Ba0.928Ca0.072Si2 is a semiconductor. Its forbidden gap is approximately 1.17 eV.

What is the forbidden gap of Ba1.724H2.447Cl? It is 3.1 eV.

Ba has no forbidden gap: it is a metal.

Ba₃Lu₄O₉ is an insulator. Its forbidden gap is 5.64 eV.